NaSnAsS4's gap is around 2.17 eV.

The conduction band of NaYbO2 lies about 4.5 eV above its valence band.

The accepted value for the gap of Na2W4O13 is around 3.1 eV.

NaScTe2 ($E_g$ = 1.2 eV) is a semiconductor.